Measured properties

formula, source, value [pm per unit CdTe mole fraction]
"CdTe (F-43m): Slope of the cubic lattice constant with Cd fraction x in CdxHg1-xTe, a = 6.4637 + 0.0202x A (Vegard's law holds; positive means that replacing Cd by Hg shrinks the lattice)", measured, 2.02